Table 2. Bandgap of some solids
Material	Eg (eV)
HfS1.6Se0.4	1.73
Li2In2SiSe6	2.54
CuInSe2	1.02
Na2ZnSe2	2.9
HoMo6Se8	0
EuAgSeF	2.11